Table 9. Band-gap energy of some solids
Material	$E_g$ (eV)
LaCl₃	7.0
BiLa	0